Laboratory data

Experiment gives YTiO3 (Pnma, in a field of 7 T along the easy axis, at 5 K, by SQUID magnetometry, on a single crystal) a net moment of 0.84 μB per formula unit.
Experiment gives HoB2 (P6/mmm, in a field of 5 T, at 2 K, by magnetisation, on a single crystal) a net moment of 9.01 μB per formula unit.